The band gap of Zr₅Sb₃ is 0 eV, as it is metallic.

What is the band gap of BaPt₂Sb₂? It has none, as it is a metal.